| Material | Forbidden gap (eV) |
|---|---|
| TmV2BiO8 | 2.61 |
| praseodymium orthovanadate (PrVO4) | 3.06 |
| Lu0.5Nd0.5VO4 | 3.65 |
| YbV2BiO8 | 2.6 |
| V5Ge3 | 0 |
| vanadium(III) iodide (VI3) | 0.7 |